Experimental results

SrCu2As2 (I4/mmm, ThCr2Si2-type tetragonal, calorimetric) | lab-measured | Debye temperature 274 K
Nb3Sb (Pm-3n, by calorimetry) | lab-measured | Debye temperature 345 K
Ca3Al2Si3O12 (Ia-3d, elastic) | lab-measured | Debye temperature 816 K
TiSe2 (P-3m1, ceramic, hexagonal layered, charge density wave state, calorimetric) | lab-measured | Debye temperature 220 K
LaCuSb2 (P4/nmm, with a measured composition of LaCu₀.₉₇Sb₂, from the low-temperature heat capacity, on a single crystal) | lab-measured | Debye temperature 231 K
BiClO (P4/nmm, calorimetric) | lab-measured | Debye temperature 205 K
Ca2PtGe3 (P6/mmm, calorimetric) | lab-measured | Debye temperature 305 K
BaMn1.6Fe0.4As2 (I4/mmm, calorimetric) | lab-measured | Debye temperature 265 K
NbNi2Sn (Fm-3m, calorimetric) | lab-measured | Debye temperature 206 K
Fe (Im-3m, elastic) | lab-measured | Debye temperature 464 K
Ag5Pb2O6 (P-31m, hexagonal layered, Kagome silver layers, calorimetric) | lab-measured | Debye temperature 186 K
RbMnF3 (Pm-3m, elastic) | lab-measured | Debye temperature 386 K
SiO2 (P3221, elastic) | lab-measured | Debye temperature 563 K
Li2Pt3B (P4332, polycrystal, calorimetric) | lab-measured | Debye temperature 242 K
Pr(MnGe)2 (I4/mmm, polycrystal, calorimetric) | lab-measured | Debye temperature 306 K
LaRhSi3 (I4mm, ceramic, BaNiSn3-type tetragonal, calorimetric) | lab-measured | Debye temperature 357 K
PuB2C (R-3m, ThB2C-type rhombohedral, calorimetric) | lab-measured | Debye temperature 390 K
In2Te3 (F-43m, elastic) | lab-measured | Debye temperature 159 K
Pb2Pd (I4/mcm, calorimetric) | lab-measured | Debye temperature 152 K
Sr2Mn3As2O2 (I4/mmm, polycrystal, calorimetric) | lab-measured | Debye temperature 263 K
Re0.35Mo0.65 (Im-3m, calorimetric) | lab-measured | Debye temperature 397.3 K
LaH3 (Fm-3m, calorimetric) | lab-measured | Debye temperature 381 K
Nb20.4Ru5.7Ge3.9 (P42/mnm, sigma phase (CrFe type), calorimetric) | lab-measured | Debye temperature 412 K
FeSe0.963 (P4/nmm, tetragonal, elastic) | lab-measured | Debye temperature 200 K